Cs2Tl2Cl6's bandgap is around 2.5 eV. The bandgap in CsGdZnS3 amounts to about 3.7 eV. Cs2SnCl2.57Br3.43 (E_g = 3.51 eV) is a wide-gap material. How wide is the bandgap in Cs4GeP4Se12? It's 2.0 eV. Consider CsGaSnS4, which has a bandgap of 3.02 eV. Take the bandgap of Cs3ZnI5 to be 4.33 eV. The valence and conduction bands of CsCuCe2S6 are separated by approximately 2.0 eV. What is the bandgap of CsMg0.25W1.75O6? It is 3.5 eV. The bandgap is 3.5 eV in CsIn0.33W1.67O6, against 1.02 eV in Cs2TiI6.